{"formula": "Tl2Mo9S11 (R-3)", "source": "measured", "unit cell": "a = 9.304 Å, c = 35.366 Å, 20.09 Å³ per atom"}
{"formula": "As3Rh (Im-3)", "source": "measured", "unit cell": "a = 8.451 Å, 18.86 Å³ per atom"}
{"formula": "GdF3 (Pnma, powder, 295 K)", "source": "measured", "unit cell": "a = 6.576 Å, b = 6.99 Å, c = 4.395 Å"}
{"formula": "Si3N4 (P63/m, 150 K)", "source": "measured", "unit cell": "a = 7.602 Å, c = 2.906 Å, 10.39 Å³ per atom"}
{"formula": "BaDy2CoO5 (Immm)", "source": "measured", "unit cell": "a = 3.755 Å, b = 5.798 Å, c = 11.514 Å, 13.93 Å³ per atom"}
{"formula": "NbRu (Pm-3m)", "source": "measured", "unit cell": "a = 3.184 Å, 16.14 Å³ per atom"}
{"formula": "Gd11Ni4In9 (Cmmm, polycrystal)", "source": "measured", "unit cell": "b = 21.76 Å"}
{"formula": "ZrPt (Pm-3m)", "source": "measured", "unit cell": "a = 3.31 Å, 18.13 Å³ per atom"}
{"formula": "CsSn0.91Ge0.09Br3 (Pm-3m)", "source": "measured", "unit cell": "a = 5.796 Å"}
{"formula": "K2Ag2GeS4 (C2/c)", "source": "measured", "unit cell": "24.66 Å³ per atom"}
{"formula": "LiNb3O8 (P21/c, powder)", "source": "measured", "unit cell": "c = 15.264 Å"}
{"formula": "BaVS3 (C2221)", "source": "measured", "unit cell": "a = 6.757 Å, b = 11.487 Å, c = 5.599 Å, 21.73 Å³ per atom"}